Table 1. Energy gap of some solids
Material	E_g (eV)
SrZnSiSe4	1.93
SrAlSi	0
Sr1.3Pb0.7GeSe4	1.65
Sr2GeSe4	2.0
SrTiN2	1.63
SrNi2P2	0